For BiOBr0.375I0.625, the bandgap is 1.76 eV. The bandgap of niobium(V) iodide (NbI5) is around 1.0 eV. For arsenous iodide, the bandgap is around 2.08 eV. The bandgap is 1.79 eV in bismuth oxide iodide (BiOI), against 1.2 eV in rhodium(III) iodide. Lead(II) iodide (PbI2) is a semiconductor. Its bandgap is 2.32 eV. The bandgap in lithium iodide amounts to around 6.1 eV. Cs3Bi2I6Br3 possesses a bandgap of 2.05 eV. It takes approximately 4.1 eV to lift an electron across the bandgap of Tm(IO3)3. For TeI (α), E_g = 1.32 eV.